Band gap
- FeGa2.634Al0.366: 0.4 eV
- lithium calcium aluminium fluoride: 12.65 eV
- Zr3Al: 0 eV
- magnesium thioaluminate (MgAl2S4): 4.14 eV
- aluminium nitride: 6.2 eV
- GdAB (GdAl3(BO3)4): 7.08 eV